GdPt3Si
Band gap: 0 eV

Yb2AlSi2
Band gap: 0 eV

Ca6SiGeO2
Band gap: 0.84 eV

BaSi2
Band gap: 1.3 eV

Tl4SiS4
Band gap: 2.2 eV

Fe2SiS4
Band gap: 1.54 eV

IrSi3As3
Band gap: 1.2 eV

SiP
Band gap: 1.71 eV

Ba2Si5N8
Band gap: 4.43 eV

TiSi
Band gap: 0 eV